Some typical values of the energy gap are 2.0 eV for Rb₄GeP₄Se₁₂, 0 eV for CeCoGe₃, 0.59 eV for Ge0.914Sn0.086, 2.59 eV for GeI₂, 0 eV for Y₃Pt₄Ge₁₃ and 1.63 eV for Cu₂ZnGeSe₄.